Measured properties

composition, source, unit cell
CsCSN (Pnma), lab-measured, "a = 7.978 Å, b = 6.332 Å, c = 8.332 Å, 26.31 Å³ per atom"
ZnSiO3 (Pbca), lab-measured, "a = 5.278 Å, b = 18.204 Å, c = 9.087 Å, 10.91 Å³ per atom"
"Sr3Sc2O5Cl2 (I4/mmm, powder)", lab-measured, "a = 4.108 Å, c = 23.584 Å"
K3HgN5O11 (Pnma), lab-measured, "a = 12.29 Å, b = 10.644 Å, c = 9.377 Å, 15.33 Å³ per atom"
CeRh2As2 (P4/nmm), lab-measured, "a = 4.28 Å, c = 9.861 Å"
Ca3Cr2Si3O12 (Ia-3d), lab-measured, "a = 11.997 Å, 10.79 Å³ per atom"
YLuCr2O8 (I41/amd), lab-measured, "a = 7.068 Å, c = 6.223 Å"
Pt (Fm-3m), lab-measured, "a = 3.938 Å, 15.27 Å³ per atom"
Ce0.98Lu0.02O1.99 (Fm-3m), lab-measured, a = 5.411 Å
"Y11Ni4In9 (Cmmm, polycrystal)", lab-measured, c = 3.607 Å
"AlH2C2Br3N (P21/c, 123 K)", lab-measured, 20.47 Å³ per atom
Pr2NCl3 (Ibam), lab-measured, c = 6.107 Å
SrC2 (I4/mmm), lab-measured, a = 4.11 Å
SmCeI4 (C2/c), lab-measured, b = 14.728 Å
Pt0.483Ru0.517 (Fm-3m), lab-measured, a = 3.862 Å
"LuF3 (Pnma, orthorhombic beta-YF3 type, Pnma setting, 293 K)", lab-measured, "a = 6.144 Å, b = 6.761 Å, c = 4.472 Å"
BaBe2Si2O7 (Pmn21), lab-measured, "a = 11.65 Å, b = 4.922 Å, c = 4.674 Å, 11.17 Å³ per atom"
"H7C6NO2 (R-3, 90 K)", lab-measured, "a = 24.919 Å, c = 5.254 Å, 9.81 Å³ per atom"
SbPdSe (P213), lab-measured, "a = 6.324 Å, 21.08 Å³ per atom"
NaNbN2 (R-3m), lab-measured, "a = 3.144 Å, c = 16.942 Å"
"MnC5O5 (C2/c, 120 K)", lab-measured, 15.31 Å³ per atom
NaSbSe2 (Fm-3m), lab-measured, a = 5.97 Å
CsMoP2HO9 (P21/c), lab-measured, "a = 6.265 Å, b = 14.231 Å, c = 9.67 Å"
"Mn5Si3 (P63/mcm, powder, 300 K)", lab-measured, "a = 6.913 Å, c = 4.817 Å"
"C3H7O2N (Pna21, 293 K)", lab-measured, "a = 12.007 Å, b = 6.029 Å, c = 5.832 Å, 8.12 Å³ per atom"
"GdVO3 (Pnma, 295 K)", lab-measured, "a = 5.589 Å, b = 7.632 Å, c = 5.339 Å"
"CuAsO5H3 (P-1, powder, triclinic geminite, 300 K)", lab-measured, "a = 6.421 Å, b = 8.089 Å, c = 15.725 Å"
"NdZnSbO (P4/nmm, ZrCuSiAs type, tetragonal, 300 K)", lab-measured, "a = 4.159 Å, c = 9.454 Å"
NdZnB5O10 (P21/c), lab-measured, 9.18 Å³ per atom
"Sr3NiIrO6 (R-3c, powder)", lab-measured, "a = 9.619 Å, c = 11.2 Å"
Rb2Se3 (Cmc21), lab-measured, "a = 7.856 Å, b = 10.858 Å, c = 7.977 Å"
"C3H2 (P-1, 173 K)", lab-measured, 9.76 Å³ per atom